BaSrTa₂(NO₂)₂ exhibits a gap of 1.95 eV.

Consider K₃Ta₂AsS₁₁, which has a gap of 2.21 eV.

Ba₅Ta₄O₁₅ is a wide-gap material. Its gap is 3.9 eV.

The valence and conduction bands of Na₂Ta₄O₁₁ are separated by about 4.3 eV.

Ta₂Al is metallic, so its gap is 0 eV.

SrCdSiS₄ is a wide-gap material whose gap is 3.61 eV.